Laboratory data

NiO (R-3m, 295 K) | experimental | electronic permittivity 5.25
RbMnF3 (Pm-3m) | experimental | electronic permittivity 2.09
LuF3 (Pnma, along c, 295 K) | experimental | electronic permittivity 2.453
MgSiO3 (Pbca, along c, 60 K) | experimental | electronic permittivity 2.66
SiC (P63mc, in the basal plane, from refractive index data) | experimental | electronic permittivity 6.52
Bi2O2Se (I4/mmm, in the basal plane) | experimental | electronic permittivity 13.3
RbBr (Fm-3m) | experimental | electronic permittivity 2.3
SbI3 (R-3, in the basal plane) | experimental | electronic permittivity 5.3